Experimental results

compound & method & ordered moment [μB] \\
\hline
YbMn2Ge2 (I4/mmm, at 10 K, by neutron diffraction, on a powder, for Mn) & experiment & 3.03 \\